For Rb, the band gap is zero.

Eg(RbH3(SeO3)2) = 4.84 eV.

Rb2Hg3Sn2S8 (Eg = 2.4 eV) is a semiconductor.

The accepted value for the band gap of RbPb2Cl2Br3 is 3.62 eV.